Table 1. Energy gap of some solids
Material	$E_g$ (eV)
sodium beta-alumina	6.0
magnesium thioaluminate	4.14
LaNiAl	0
Al0.66In1.34Se3	2.2